Ba3Sc2Ag2Se2O5
Band gap: 2.58 eV

BaB2O4
Band gap: 6.2 eV

Cd12Ge17B8O58
Band gap: 4.27 eV

LiIn(IO3)4
Band gap: 4.27 eV

BeAl2O4
Band gap: 9.0 eV

TaAgSe2O7
Band gap: 3.55 eV